compound	unit cell (measured)
CsCeS2 (R-3m)	a = 4.262 Å, c = 24.025 Å
RbInAs2O7 (P-1)	a = 7.845 Å, b = 8.678 Å, c = 10.492 Å